SrLa4Ti4O15 has a bandgap of 3.82 eV. Ba1.25Sr0.75ZnWO6 exhibits a bandgap of approximately 3.34 eV. MgSrSnSe4 has a bandgap of about 1.8 eV. Na2SrSnS4 is a wide-gap material. Its bandgap is 3.12 eV.